The conduction band of SnSe0.9Te0.1 lies around 0.76 eV above its valence band. How wide is the band gap in Nb2Sn2O7? It's approximately 2.3 eV. Take the band gap of Cu3LiSn2O6 to be 2.2 eV. The band gap of K2HgSnSe4 is approximately 2.01 eV. Nb3Sn2 is metallic, so its band gap is 0 eV. CuSm3GeS7 has a band gap of 2.29 eV.